InHg has no band gap: it is a metal. Cu2HgGeS4 ($E_g$ = 1.6 eV) is a semiconductor.